Values from experiment

As measured, K2Mo2H4C4O15 (P21/c, 150 K) is found to have a unit cell of 12.91 Å³ per atom.